Another example is CsAl0.33W1.67O6, with a bandgap of around 3.5 eV.

NiWO4 has a 2.97 eV bandgap.

OsW is metallic, so its bandgap is 0 eV.

How wide is the bandgap in Li2WO4? It's approximately 4.1 eV.

The conduction band of CsZn0.25W1.75O6 lies 3.5 eV above its valence band.

WB is a metal, with no bandgap.

La3WO6Cl3 is a wide-gap material. Its bandgap is 3.84 eV.

The accepted value for the bandgap of Ba0.75Sr1.25ZnWO6 is 3.58 eV.

Rb0.25WO3 is a metal, with no bandgap.

MoWS4 exhibits a bandgap of 1.4 eV.